Forbidden gap
- Ta0.5Hf0.5N0.5O1.5: 2.27 eV
- BaBi4Ti4O15: 3.3 eV
- Li2La2Ti3O10: 3.64 eV
- PbHfO3: 3.4 eV